Band gap
- Ca3GeO: 0.8 eV
- Ag2PbGeS4: 1.68 eV
- UMn2Ge2: 0 eV
- GePt: 0 eV
- BaGa2GeS6: 3.26 eV
- CsGeB3O7: 5.76 eV
- Ho(FeGe)2: 0 eV
- Li2GeTeO6: 4.65 eV
- Cu2HgGeS4: 1.6 eV
- LaGe2: 0 eV